Na8Sn2(Ge2S6)2
Gap: 2.06 eV

KGaGeSe4
Gap: 2.32 eV

Cs2CdGe3Se8
Gap: 2.49 eV

MnZn(GeN2)2
Gap: 2.6 eV